Values from experiment

## Hf2Ge (I4/mcm, polycrystal): Solubility limit of Nb in Al2Cu-type Hf2Ge at 897 C, in atomic percent of all atoms (homogeneity range 0 to 2 at.% Nb)
Measured results
value: 2 at.% Nb

## Hf3Ge2 (P4/mbm, polycrystal, 1170 K): Solubility limit of Nb in U3Si2-type Hf3Ge2 at 897 °C: the greatest Nb content, in at.% of all atoms, that replaces Hf while the structure is kept (homogeneity range 0 to 2 at.% Nb at 40 at.% Ge)
Measured results
value: 2 at.% Nb